Pb₂BO₃Br is known to have a band gap of 3.33 eV.

With a band gap of about 2.7 eV, Hg₃Te₂Br₂ is a semiconductor.